The forbidden gap of Dy2Mo2O7 is 0.17 eV. MoC0.5 has no forbidden gap: it is a metal. Take the forbidden gap of La2Mo3O12 to be 3.6 eV. Mo7Ir3 is a metal (Eg = 0 eV).